| Crystal | Bandgap (eV) |
|---|---|
| Na2Nb4O11 | 3.6 |
| yttrium scandium aluminium garnet (Y3Sc2Al3O12) | 6.0 |